Experimental results

Researchers measured V4Cu9Cl2O18 (P-1) and found that its unit cell is 13.4 Å³ per atom.

Researchers measured NaUB5O12F (Cc, 293 K) and found that its unit cell is 12.3 Å³ per atom.

Researchers measured Li2Be2H4NF7 (Pnma, 293 K) and found that its unit cell is a = 10.02 Å, b = 12.29 Å, c = 4.94 Å, 9.5 Å³ per atom.

Researchers measured Cs3V2Br9 (P63/mmc, 296 K) and found that its unit cell is a = 7.55 Å, c = 18.83 Å.

When HoSb2O4Cl (P4212) is measured, the unit cell is c = 8.8 Å.

Researchers measured SnSe2 (P-3m1, nanostructure) and found that its unit cell is a = 3.81 Å.

Researchers measured GdRh3C (Pm-3m, powder, cubic perovskite) and found that its unit cell is a = 4.15 Å.

Researchers measured ZnCr1.94Ta0.06Se4 (Fd-3m, doped, cubic normal spinel) and found that its unit cell is a = 10.48 Å.

Researchers measured Sc3RhC4 (Immm) and found that its unit cell is a = 3.37 Å, b = 4.48 Å, c = 12.26 Å.

When Na5TbMo4O16 (I41/a) is measured, the unit cell is a = 11.41 Å, c = 11.45 Å, 14.3 Å³ per atom.

Researchers measured Ca2Ga2SiH2O8 (I-4) and found that its unit cell is a = 8.93 Å, c = 8.93 Å, 11.9 Å³ per atom.

When Na2MgVF7 (Imma, powder) is measured, the unit cell is a = 7.24 Å, b = 10.3 Å, c = 7.45 Å.

Researchers measured Na2NiH8S2O12 (P21/c, 294 K) and found that its unit cell is 9.8 Å³ per atom.

When CO2 (Pa-3) is measured, the unit cell is a = 5.63 Å, 14.9 Å³ per atom.

When CaSnB2O6 (R-3) is measured, the unit cell is a = 4.86 Å, c = 16.08 Å, 11.0 Å³ per atom.

When Li9Al4 (C2/m, 298 K) is measured, the unit cell is a = 18.92 Å, b = 4.5 Å, c = 5.42 Å.

Researchers measured AgCSN (C2/c) and found that its unit cell is 17.7 Å³ per atom.

Researchers measured HoNbO4 (C2/c, powder, fergusonite, monoclinic, 300 K) and found that its unit cell is b = 10.95 Å.

When LiMgP (F-43m) is measured, the unit cell is a = 6.02 Å.

When Al2Si4O11 (P-1, powder) is measured, the unit cell is c = 9.5 Å.

When BiSBr0.851Cl0.149 (Pnma) is measured, the unit cell is a = 8.1 Å, b = 4.05 Å, c = 9.85 Å.

Researchers measured Co3.06Cu0.94 (Fm-3m) and found that its unit cell is a = 3.57 Å.

Researchers measured NaBH6C6N2O4F2 (Pnma, 110 K) and found that its unit cell is a = 11.69 Å, b = 14.13 Å, c = 6.51 Å, 12.2 Å³ per atom.

Researchers measured C5H10PO4N3 (P-1, 295 K) and found that its unit cell is 9.4 Å³ per atom.

When Ca2SnO4 (Pbam) is measured, the unit cell is a = 5.75 Å, b = 9.7 Å, c = 3.27 Å, 13.0 Å³ per atom.

When Ti (P63/mmc, hcp) is measured, the unit cell is c = 4.69 Å.

When Zn2TiO4 (P4122, powder) is measured, the unit cell is a = 5.99 Å, c = 8.43 Å.

When FeSi (Pm-3m, film) is measured, the unit cell is a = 2.77 Å.

Researchers measured Sr2ScTaO6 (P21/c, powder) and found that its unit cell is a = 5.7 Å, b = 5.7 Å.

Researchers measured Na4UO5 (I4/m, 295 K) and found that its unit cell is c = 4.63 Å.

When C10H8N3O6V (C2, 293 K) is measured, the unit cell is a = 9.35 Å, b = 12.43 Å, c = 6.44 Å.

When In5As4P (F-43m, 300 K) is measured, the unit cell is a = 6.02 Å.